{"formula": "Y3Al5O12 (Ia-3d, absorption onset, 295 K)", "source": "measured", "optical gap [eV]": 6.5}